LaRu2As2 is a metal (E_g = 0 eV). Ru7B3 is a metal, with no band gap. Mo4Ru2Se8 (E_g = 1.3 eV) is a semiconductor. CeORuP is a metal, with no band gap.